HfS1.81Te0.19 has a band gap of 0.88 eV. Zinc disulfide (ZnS2) possesses a band gap of around 2.7 eV. What is the band gap of KMo6S8? It has none, as it is a metal. Silver gallium sulfide (AgGaS2) is a semiconductor. Its band gap is around 2.7 eV. The band gap in Ag3CuS2 amounts to about 1.05 eV. La4FeSb2S10 possesses a band gap of 1.0 eV.